Researchers measured UGePt (Imm2) and found that its unit cell is a = 4.329 Å, b = 7.188 Å, c = 7.517 Å, 19.49 Å³ per atom.

Researchers measured Cs2CuF6 (Fm-3m) and found that its unit cell is a = 8.873 Å, 19.41 Å³ per atom.

Researchers measured C7ClF4 (P21/c, 193 K) and found that its unit cell is 12.67 Å³ per atom.

Researchers measured Sr2V2O7 (P-1, powder) and found that its unit cell is a = 7.098 Å, b = 13.003 Å, c = 7.053 Å.

Researchers measured LiCaAlF6 (P-31c) and found that its unit cell is a = 4.996 Å, c = 9.636 Å, 11.57 Å³ per atom.

Researchers measured Mn0.8Fe0.2NiGe (P63/mmc, 300 K) and found that its unit cell is a = 4.071 Å, c = 5.309 Å.

Researchers measured SrAs3 (C2/m) and found that its unit cell is a = 9.61 Å.

Researchers measured MoS2 (P63/mmc, powder) and found that its unit cell is a = 3.162 Å, c = 12.28 Å.

When NdMn7O12 (C2/m, powder, 100 K) is measured, the unit cell is c = 7.485 Å.

Researchers measured Na3PS4 (P-421c, powder, 298 K) and found that its unit cell is a = 6.954 Å, c = 7.088 Å.

When BaLa2In2O7 (P42/mnm) is measured, the unit cell is a = 5.914 Å, c = 20.831 Å, 15.18 Å³ per atom.

When TaTiNbVCrSe5S5 (P-3m1) is measured, the unit cell is a = 3.435 Å, c = 5.945 Å.

Researchers measured NaMg3AlMo5O20 (P-1) and found that its unit cell is 13.68 Å³ per atom.

Researchers measured HoCuAs2 (P4/nmm, powder) and found that its unit cell is a = 3.868 Å.

When HoBi2BrO4 (P4/mmm) is measured, the unit cell is a = 3.867 Å, c = 9.146 Å, 17.10 Å³ per atom.

When Na6Mg2C4SO16 (Fd-3m) is measured, the unit cell is a = 13.9 Å, 11.58 Å³ per atom.

Researchers measured LiScO2 (I41/amd, powder) and found that its unit cell is a = 4.187 Å, c = 9.315 Å.

Researchers measured AuBrF6 (P21) and found that its unit cell is 16.37 Å³ per atom.

When NaTiO2 (R-3m, powder, 295 K) is measured, the unit cell is a = 3.045 Å, c = 16.262 Å.

When Co0.5Zn0.5Fe2O4 (Fd-3m) is measured, the unit cell is a = 8.417 Å.

When TiNiSi (Pnma, powder) is measured, the unit cell is a = 6.139 Å.

When Zr2NiP (P21/m) is measured, the unit cell is a = 5.264 Å, b = 3.676 Å, c = 7.293 Å.

Researchers measured MgCrF6 (R-3) and found that its unit cell is a = 5.091 Å.

Researchers measured IrGa2.92Zn0.08 (P42/mnm) and found that its unit cell is a = 6.473 Å, c = 6.579 Å.

Researchers measured H7C4SN3 (Pbca, 150 K) and found that its unit cell is a = 7.275 Å, b = 10.729 Å, c = 15.499 Å, 10.08 Å³ per atom.

When S3N2O (Cc, 93 K) is measured, the unit cell is a = 7.617 Å, b = 9.23 Å, c = 7.05 Å.

When Ir2SnSe5 (P21/m, powder, layered distorted beta-MnO2 (pyrolusite) type, 300 K) is measured, the unit cell is a = 7.658 Å, b = 7.51 Å, c = 12.497 Å.

When KNaSi2O5 (P21/c) is measured, the unit cell is 14.52 Å³ per atom.

When Cs2MnP2Se6 (P21/c, 296 K) is measured, the unit cell is a = 6.476 Å, b = 13.006 Å.

Researchers measured AgYSiS4 (P21/c, 298 K) and found that its unit cell is b = 10.452 Å.

Researchers measured EuScCuSe3 (Cmcm, orthorhombic KZrCuS3 type, Cmcm setting) and found that its unit cell is a = 3.988 Å, b = 13.278 Å, c = 10.173 Å.

When SrNbO3 (Pnma, powder, orthorhombic perovskite, a, setting) is measured, the unit cell is a = 5.689 Å.